CsMgI3 exhibits a forbidden gap of about 4.8 eV. What is the forbidden gap of Bi4O5I2? It is around 2.18 eV. ZnI2 is a wide-gap material whose forbidden gap is 4.75 eV. The valence and conduction bands of Ba1.8H2.6I are separated by approximately 3.1 eV. RbI is an insulator whose forbidden gap is around 6.1 eV. CsI is an insulator whose forbidden gap is 6.2 eV.